Table 4. Band gap of some solids
Material	$E_g$ (eV)
MoAs₂	0
MoAl₃	0
AgLu(MoO₄)₂	3.08
PrMo₆S₈	0
Gd₂MoO₆	3.28
Ga₂Mo₂C	0
Mo0.91W0.09Te2	0.98
LuMo₆Se₈	0
VMoO₅	1.6
MoNiP	0